Consider C14H8S2, which has a forbidden gap of 3.25 eV. Copper(II) tetracyanonickelate (CuNi(CN)4) is known to have a forbidden gap of 2.7 eV. The conduction band of AgH3C4IN lies around 2.92 eV above its valence band. The forbidden gap of YbC6 is 0 eV, as it is metallic. For Ti2SC, the forbidden gap is zero. Al4SiC4 has a 2.5 eV forbidden gap.